| Crystal | Bandgap (eV) |
|---|---|
| Ca2Si5N8 | 4.96 |
| Cu3N | 1.75 |
| Li3N | 2.2 |
| Mg3N2 | 2.8 |